The bandgap is 8.9 eV for Be3Al2Si6O18, 0 eV for V5Al8, 0 eV for AlTh2 and 6.2 eV for AlN.